{"formula": "TiO2 (P42/mnm, by wavelength-modulated optical absorption, on a single crystal)", "source": "lab-measured", "exciton binding [eV]": 0.004}
{"formula": "CuCl (F-43m)", "source": "lab-measured", "exciton binding [eV]": 0.19}
{"formula": "ZnSe (F-43m)", "source": "lab-measured", "exciton binding [eV]": 0.02}